{"formula": "CdSe (P63mc): Spin quantum number S of each Ti atom substituting for Cd in Cd1-xTixSe with x = 0.0043, from magnetization measurements (S = 1 means two unpaired electrons, Ti2+)", "source": "measured", "value [spin quantum number S per Ti atom]": 1}